Table 6. Band gap of some solids
Material	$E_g$ (eV)
cadmium diphosphide (CdP₂)	2.02
cadmium tin arsenide	0.26
Cd0.2595Hg0.7405Te	0.16
Cd₃Se₃O₁₀	4.39
CsCdInTe₃	1.78
cadmium tin phosphide	1.17